Experiment gives CoO (Fm-3m) a unit cell of a = 4.258 Å, 9.65 Å³ per atom.
Experiment gives Co (P63/mmc) a unit cell of a = 2.507 Å, c = 4.07 Å, 11.08 Å³ per atom.
Experiment gives LuHO (F-43m, powder) a unit cell of a = 5.172 Å.
Experiment gives Zn11Ir2 (I-43m) a unit cell of a = 9.107 Å, 14.53 Å³ per atom.
Experiments find that CeSO (P4/nmm, powder) has a unit cell of a = 3.84 Å, c = 6.607 Å.
Experiments find that Nb3Rh0.10Ir0.90 (Pm-3n) has a unit cell of a = 5.135 Å.
Experiments find that LiInSi2O6 (C2/c, powder, 295 K) has a unit cell of a = 9.807 Å, b = 9.055 Å, c = 5.383 Å.
Experiments find that LaPd3 (Pm-3m) has a unit cell of a = 4.225 Å, 18.85 Å³ per atom.
Experiment gives W2CCl8 (Pbca) a unit cell of a = 11.956 Å, b = 12.156 Å, c = 15.837 Å, 26.16 Å³ per atom.
Experiments find that Cu4P4H4NClO12F4 (P4/nmm, 120 K) has a unit cell of a = 9.804 Å, c = 7.449 Å, 11.93 Å³ per atom.
Experiment gives KBe2BO3F2 (R-3c, powder, R-3c layered structure, 300 K) a unit cell of a = 4.429 Å, c = 37.11 Å.
Experiments find that WS2 (P63/mmc, powder, hexagonal 2H, 300 K) has a unit cell of a = 3.153 Å, c = 12.343 Å.
Experiments find that TiCdO3 (Pna21) has a unit cell of a = 5.417 Å, b = 5.348 Å, c = 7.615 Å, 11.03 Å³ per atom.
Experiments find that C13H6S12 (P-1, 150 K) has a unit cell of 15.35 Å³ per atom.
Experiments find that Ca0.147Sr0.853CO3 (Pnma) has a unit cell of a = 5.99 Å, b = 5.091 Å, c = 8.352 Å.
Experiment gives EuSi2Au2 (I4/mmm) a unit cell of a = 4.352 Å, c = 10.11 Å, 19.15 Å³ per atom.
Experiment gives SiNiH24C6N6F6 (P6322, 291 K) a unit cell of a = 9.167 Å, c = 9.763 Å, 8.07 Å³ per atom.
Experiment gives C7H5N2 (P-1, 296 K) a unit cell of 9.92 Å³ per atom.
Experiments find that CdAg4Ge2S7 (Cc) has a unit cell of 22.37 Å³ per atom.
Experiments find that HoI3 (R-3, powder) has a unit cell of a = 7.474 Å.
Experiments find that AuAl2 (Fm-3m, 4.2 K) has a unit cell of a = 5.988 Å.
Experiments find that C14H8Cd3N10S6 (P-1, 293 K) has a unit cell of 15.24 Å³ per atom.
Experiments find that Ba2ScIrO6 (Fm-3m, powder, 295 K) has a unit cell of a = 8.145 Å.
Experiments find that Tb2MnNiO6 (P21/c, polycrystal, 295 K) has a unit cell of b = 5.543 Å.